CeRh₂As₂ is a metal (E_g = 0 eV). The valence and conduction bands of CaCe₂S₄ are separated by approximately 2.15 eV.